| formula | value [A per wt% Ni], lab-measured |
|---|---|
| Fe (Fm-3m, 295 K): Change in the room-temperature cubic lattice constant of austenite (fcc Fe) per wt% of substitutional Ni; negative means Ni shrinks the lattice. It is the Ni coefficient of Dyson and Holmes's empirical equation for alloyed austenite in steels, not a measurement on binary Fe-Ni | -0.0002 |